The bandgap is 1.8 eV for Y0.667Cu3Ti4O12, 3.06 eV for Ti0.96Cu0.04O2, 2.91 eV for Ti0.9375V0.0625O2 and 0 eV for Ti2CuS4.